For NdHfO2N, E_g = 3.4 eV. SrTiN2 is a semiconductor with an energy gap of about 1.63 eV.